Reported measurements

Y2Mo2O7 (Fd-3m, a spin glass below 22 K, at 1.8 K, by elastic neutron scattering) | measured | magnetic order none